Table 9. Band gap of some solids
Material	E_g (eV)
indium digermanate (In2Ge2O7)	4.43
CuInGeSe4	1.26
NaGe3P3	2.06
Na2SrGeS4	3.8